Measured properties

| composition | value [GPa], measured |
|---|---|
| Xe (P63/mmc): Pressure at which the indirect band gap of solid Xe (hcp at this pressure), which narrows on compression, closes to zero and the insulator becomes a metal, from optical absorption (uncertainty 5 GPa) | 132 |